The band gap is 1.03 eV for Ba3Fe2O5Cu2S2 and 2.19 eV for Rb2TiCu2S4.